CeSF and BiOF have energy gaps of 2.08 and 3.6 eV, respectively. Sr2F2Bi0.667S2 is a semiconductor. Its energy gap is 1.85 eV. RbCdCO₃F is an insulator whose energy gap is around 5.35 eV.